Values from experiment

When CsCuCl3 (P6522, powder, distorted hexagonal perovskite, 9.2 K) is measured, the highest zone-centre phonon is 292 cm⁻¹.
When C6H4BrNO (P21/c, powder, 295 K) is measured, the highest zone-centre phonon is 3080 cm⁻¹.